Band gap
- RuS1.90: 1.25 eV
- LaYbS3: 1.6 eV
- Er2Ti2S2O5: 1.94 eV
- Bi2Te2S: 0.22 eV